| Crystal | Bandgap (eV) |
|---|---|
| manganous fluoride (MnF2) | 9.0 |
| MnCdTe2 | 2.1 |